Measured properties

composition & method & value [°C] \\
\hline
GeTe (R3m): Temperature of the polar rhombohedral (R3m, ferroelectric order) to cubic rocksalt transition in Ge0.95Sn0.05Te, with 5% of Ge replaced by Sn, from a sharp step in the thermal conductivity (±25 °C); Sn lowers it from about 400 °C in pure GeTe & experiment & 350 \\
BaTiO3 (Pm-3m): Ferroelectric Curie temperature (cubic paraelectric to tetragonal ferroelectric) with 30% of the Ba in BaTiO3 replaced by Sr, down from 125 °C without Sr & experiment & 35 \\
BaTiO3 (R3m): Temperature of the transition from rhombohedral to orthorhombic ferroelectric order with 30% of the Ba replaced by Sr (-80 °C in pure BaTiO3) & experiment & -105 \\
SiO2 (P6222, powder): Temperature of the displacive alpha-beta quartz transition under a pressure of 1.0 GPa, below which beta-quartz distorts to alpha-quartz. Pressure raises it from about 573 °C at ambient pressure, by about 233.5 °C/GPa on average between 0.5 and 2.5 GPa & experiment & 810 \\
FeNi3 (Pm-3m): Chemical order-disorder temperature of Ni3Fe on heating, from ordered L12 (Pm-3m) to disordered fcc (Fm-3m), reported as nearly equal to or higher than this value; first-order transition with about 10 degrees of hysteresis on cooling & experiment & 530 \\
BaTiO3 (P4mm, powder): Ferroelectric Curie temperature (tetragonal to cubic) of Sr-free BaTiO3, the x = 0 reference of a Ba1-xSrxTiO3 series & experiment & 125 \\
In (I4/mmm): Temperature at which indium with 4.58 at.% Cd starts to change from tetragonal to face-centred cubic on first heating (reverse martensitic transition; it falls to 91 °C by the third cycle) & experiment & 97.5 \\
BaTiO3 (Pm-3m): Ferroelectric Curie temperature (cubic paraelectric to tetragonal ferroelectric) with 20% of the Ba in BaTiO3 replaced by Sr, down from 125 °C without Sr & experiment & 70 \\
BaTiO3 (P4mm): Ferroelectric Curie temperature (tetragonal to cubic) of BaTiO3 with 10% of Ba replaced by Sr, down from 125 °C without Sr & experiment & 105 \\
WO3 (P4/ncc, powder): Temperature of the structural transition from tetragonal to orthorhombic WO3 on cooling, with 2 mol% Nb2O5 in solid solution (Nb on 3.9% of the W sites). Nb lowers it from 730 °C in undoped WO3 (thermal analysis, on cooling), so the tetragonal phase survives to a lower temperature & experiment & 440 \\
ZnSe (F-43m): Temperature of the solid-solid transition between zinc blende and wurtzite ZnSe, seen on cooling melt-grown crystals: wurtzite is the stable phase above it and zinc blende below it (a transition temperature, not an enthalpy) & experiment & 1425 \\
GeTe (R3m): Temperature of the polar rhombohedral (R3m, ferroelectric order) to cubic rocksalt transition in Ge0.8Sn0.2Te, with 20% of Ge replaced by Sn, estimated from a broad thermal conductivity anomaly (±25 °C); Sn lowers it from about 400 °C in pure GeTe & experiment & 300 \\